Reported measurements

In the laboratory, Li2W2O7 (P-1, powder, UV-Vis diffuse reflectance) shows a band gap of 4.03 eV.

In the laboratory, SnS2 (P-3m1, film, optical absorption) shows a band gap of 2.0 eV.